How wide is the bandgap in BiCuOS0.5Se0.5? It's about 0.89 eV. It takes 3.57 eV to lift an electron across the bandgap of LiInS₂. What is the bandgap of Sr₂ScO₃CuS? It is 3.17 eV. With a bandgap of 0.97 eV, SnSe0.67S0.3I0.03 is a semiconductor. Consider KAg₂PS₄, which has a bandgap of about 2.92 eV. SrS is a wide-gap material whose bandgap is around 4.1 eV. Cu₄SnS₄ is a semiconductor. Its bandgap is about 0.92 eV. Eg(SnIn₄S₈) = 2.0 eV. With a bandgap of 3.2 eV, CoC₂(SN)₂ is a wide-gap material. SnS0.3Se0.7 (Eg = 0.91 eV) is a semiconductor.